compound & method & unit cell \\
\hline
BaGe4O9 (P3) & experiment & a = 11.61 Å, c = 4.74 Å, 13.17 Å³ per atom \\
CuH4C3N2O (Pbca, 298 K) & experiment & a = 6.729 Å, b = 6.844 Å, c = 18.711 Å, 9.79 Å³ per atom \\
EuFe2P2 (I4/mmm, 300 K) & experiment & a = 3.816 Å, c = 11.248 Å \\
AgAs0.5Sb0.5S2 (Fm-3m) & experiment & a = 5.602 Å \\
Ag2Te4MoO12 (C2/c, 293 K) & experiment & 14.84 Å³ per atom \\
NiH12SO10 (P41212) & experiment & a = 6.79 Å, c = 18.305 Å, 8.79 Å³ per atom \\
CsAlH8N4 (P4/n) & experiment & a = 7.563 Å, c = 5.354 Å, 10.94 Å³ per atom \\
LiH2NO3 (P21/c, 295 K) & experiment & a = 3.339 Å, b = 14.298 Å, c = 6.396 Å \\